By experiment, one obtains for Sr3Ir2O7 (Ccce, 10 K) a highest zone-centre phonon of 629 cm⁻¹.
Measurements on Te (P3221, film, 2.5 nm) yield a highest zone-centre phonon of 147 cm⁻¹.
Measurements on S (Pbcn, 173 K) yield a highest zone-centre phonon of 470 cm⁻¹.
Measurements on Tb2O3 (Ia-3, C-type cubic bixbyite) yield a highest zone-centre phonon of 576 cm⁻¹.
Measurements on Sr2VO4 (I4/mmm, ceramic, tetragonal K2NiF4-type, 13 K) yield a highest zone-centre phonon of 612 cm⁻¹.
By experiment, one obtains for HgCr2Se4 (Fd-3m) a highest zone-centre phonon of 286 cm⁻¹.
By experiment, one obtains for Bi2Te3 (R-3m, 4 K) a highest zone-centre phonon of 138 cm⁻¹.
By experiment, one obtains for LaPO4 (P21/c, powder, 295 K) a highest zone-centre phonon of 1090 cm⁻¹.
Measurements on PbCO3 (Pnma, 298 K) yield a highest zone-centre phonon of 1480 cm⁻¹.
Measurements on Rb2KIn0.98Ce0.02F6 (Fm-3m, 295 K) yield a highest zone-centre phonon of 509 cm⁻¹.
Measurements on Co3O4 (Fd-3m, film) yield a highest zone-centre phonon of 694 cm⁻¹.
Measurements on Bi1.6Sb0.4Te3 (R-3m) yield a highest zone-centre phonon of 144 cm⁻¹.